For Lu2CoGa8, the band gap is zero. TiCo has a band gap of 0 eV. It is a metal. For CoSn, the band gap is zero. CoLu3 is a metallic conductor, and has no band gap. CoAs has a band gap of 0 eV. It is a metal. $E_g$(CoSb2) = 0.17 eV.